- PdCrO2 (R-3m, in the basal plane, 295 K): plasma energy (measured) 4.34 eV
- Nb (Im-3m, film): plasma energy (measured) 10 eV
- NbSi2 (P6222): plasma energy (measured) 2.3 eV
- Ti0.32Sc0.68N (Fm-3m, film): plasma energy (measured) 4.79 eV
- Eu(FeAs)2 (I4/mmm, in the basal plane, 295 K): plasma energy (measured) 1.74 eV